What is the bandgap of CsSc(SeO3)2? It is 5.2 eV. What is the bandgap of Sr2ScO3F? It is 5.38 eV. ScV0.3P0.7O4 has a bandgap of about 3.94 eV. Cu3ScS3 possesses a bandgap of about 1.86 eV. Co2Sc is a metal (Eg = 0 eV). The bandgap of Sc3Rh is 0 eV, as it is metallic.